Some typical values of the bandgap are 2.5 eV for Pb2.2Sn0.8O4 and 3.41 eV for Pb3MgNb2O9.